Mn2B is a metal, with no forbidden gap.

MnCu2GeSe4 is characterized by a forbidden gap of 1.48 eV.